FeTe₂ has a band gap of 0.92 eV.

SrRbFe₄As₄ has no band gap: it is a metal.

What is the band gap of FeSi₂? It is 0.85 eV.

CsFe₂As₂ has a band gap of 0 eV. It is a metal.

GdFeO₃ has a 2.21 eV band gap.

FeB₄ is a metal, with no band gap.

FeSn is a metal, with no band gap.

The conduction band of GeFe₂O₄ lies approximately 2.3 eV above its valence band.

The accepted value for the band gap of KBiFe₂O₅ is about 1.6 eV.

Take the band gap of GaFeO₃ to be 2.7 eV.